La3AsS5Br2
Bandgap: 2.83 eV

La5As2S9Cl3
Bandgap: 2.87 eV

PtAs2
Bandgap: 0.5 eV

In0.82Ga0.18As
Bandgap: 0.54 eV